Table 4. Band-gap energy of some solids
Material	$E_g$ (eV)
LiMo6Se8	0
Li2MnO3	2.17
LiH3(SeO3)2	4.9
Lu0.5Er0.5VO4	3.68